Laboratory data

[lab-measured] GaS (P63/mmc, 300 K): Initial (zero-pressure) coefficient dEg/dP of the 2.55 eV indirect gap of bulk GaS under hydrostatic pressure (not biaxial strain) at 300 K; negative means the gap narrows on compression: value = -11 1e-6 eV/bar
[lab-measured] PbSe (Fm-3m, 77 K): Hydrostatic pressure coefficient dEg/dP of the direct L-point band gap of rock-salt PbSe at 77 K (negative: the gap narrows under compression): value = -8.6 1e-6 eV/bar